Laboratory data

Task: give the experimental result for Sr2RuO4 (I4/mmm, 4 K).
Answer: elastic constant C12 128 GPa

Q: What elastic constant C12 has been measured for SrTiO3 (Pm-3m, 300 K)?
A: 103 GPa.

Q: What elastic constant C12 has been measured for MnO (Fm-3m)?
A: 110 GPa.

Q: What elastic constant C12 has been measured for Ge3Pb5O11 (P3, 298 K)?
A: 25 GPa.